Band gap
- W₂C: 0 eV
- Ba₂La₂Zn(WO₆)₂: 3.75 eV